Al2(FeSi)3 ($E_g$ = 0.18 eV) is a narrow-gap material.

Cr3Si has a band gap of 0 eV. It is a metal.

CoNb4Si is a metallic conductor, and has no band gap.

LaCu2Si2 has no band gap: it is a metal.

Be2SiO4 is known to have a band gap of around 8.5 eV.

Ca2Si5N8 is a wide-gap material whose band gap is 4.96 eV.